The accepted value for the band gap of Na2Te3Mo3O16 is 2.95 eV. Going from Na0.75Cu0.25In5S8 to Na2Ca2(CO3)3, the band gap rises from 1.85 eV to 6.05 eV. For Na4SnS4, the band gap is 3.25 eV. Na6Pb3(PS4)4 is characterized by a band gap of 2.7 eV. The valence and conduction bands of NaHfCuS3 are separated by 1.5 eV.